| composition | saturation moment per atom [μB], experimental |
|---|---|
| EuMg2Bi2 (P-3m1, trigonal CaAl2Si2-type, 2 K) | 1.36 |
| GdTiO3 (Pnma, 5 K) | 1.216 |
| CoRhMnSb (F-43m, 5 K) | 1.375 |
| TbO (Fm-3m, film, 10 nm, 2 K) | 2.55 |
| TbBRh3 (Pm-3m, polycrystal, 2 K) | 1.56 |
| HoCuSi (P63/mmc) | 3.157 |
| Fe2CuGa (F-43m, polycrystal, 5 K) | 0.85 |
| Eu2MgSi2O7 (P-421m, powder, 1.8 K) | 1.1 |
| Co1.5FeTi0.5Al (Fm-3m, 10 K) | 0.645 |
| EuZn2Sb2 (P-3m1, trigonal CaAl2Si2-type, 2 K) | 1.44 |
| Fe2N0.65C0.27 (P-31m, 80 K) | 0.7834 |
| YFe3 (R-3m, 2 K) | 1.33 |